RbPb2Br5
Band gap: 3.51 eV

BiSBr
Band gap: 1.88 eV